Band gap
- Bi2ClIO2: 1.86 eV
- Dy2O2Bi: 0 eV
- Sr2Cu(ClO)2: 2.0 eV
- NdCrO3: 3.1 eV